YSi2 is a metal ($E_g$ = 0 eV).

CeRuSi3 is metallic, so its band gap is 0 eV.

Li2ZnSiS4 is a wide-gap material. Its band gap is 3.9 eV.

The valence and conduction bands of OsSi2 are separated by around 1.4 eV.

TaGeSi has a band gap of 0 eV. It is a metal.

What is the band gap of PrRh2Si2? It has none, as it is a metal.

TiSi2 has no band gap: it is a metal.

What is the band gap of Mn4Si7? It is 0.6 eV.

CeRhSi3 is a metal, with no band gap.

For CoNb4Si, the band gap is zero.